The band gap of Ca2InN is 0 eV, as it is metallic.

AlN's band gap is 6.2 eV.

BaMg3SiN4 is a wide-gap material whose band gap is approximately 4.0 eV.

The conduction band of Cu(NCS)2 lies approximately 1.3 eV above its valence band.

Ca6Sb0.94Bi1.06N2 is characterized by a band gap of 1.1 eV.

HfNCl is known to have a band gap of around 3.5 eV.

Li3SrMnN3 is a semiconductor whose band gap is about 1.11 eV.

For MnC2(SN)2, the band gap is around 4.2 eV.

The band gap of Ca2BN2Cl is around 3.99 eV.

MoN is a metal (E_g = 0 eV).